Experimental results

Researchers measured BaMo2P4O16 (P21/c) and found that its unit cell is 13.17 Å³ per atom.
When La2Cu2O5 (Pbam, 10 K) is measured, the unit cell is a = 5.535 Å, b = 10.449 Å, c = 3.873 Å, 12.44 Å³ per atom.
Researchers measured Na2LiAlF6 (P21/c, 293 K) and found that its unit cell is 10.63 Å³ per atom.
When BaZnO2 (P3121) is measured, the unit cell is a = 5.927 Å, c = 6.707 Å, 17.00 Å³ per atom.
Researchers measured MgB2 (P6/mmm, powder, hexagonal, P6/mmm, 300 K) and found that its unit cell is a = 3.086 Å, c = 3.521 Å.
When MnNiSi (Pnma, powder) is measured, the unit cell is b = 3.604 Å.
When SrAgSeF (P4/nmm) is measured, the unit cell is c = 9.255 Å.
When Cs2Sn0.5Te0.5Cl6 (Fm-3m, vacancy-ordered double perovskite) is measured, the unit cell is a = 10.416 Å.